How wide is the band gap in CuGa0.95In0.05Se2? It's approximately 1.65 eV.

It takes approximately 1.1 eV to lift an electron across the band gap of CuSbSe₂.

CuAuSe₄ (Eg = 0.52 eV) is a semiconductor.

Cu₃Al₂ is a metallic conductor, and has no band gap.

Sr0.95Ti0.995Cu0.005O3 is known to have a band gap of 3.3 eV.

For CsCe₂CuSe₄, Eg = 1.55 eV.

Take the band gap of CuAlGeSe₄ to be about 2.25 eV.

CuGe₂Hf is a metal (Eg = 0 eV).

The conduction band of Cu₃GdS₃ lies 1.62 eV above its valence band.

For CuTe₂I, Eg = 1.2 eV.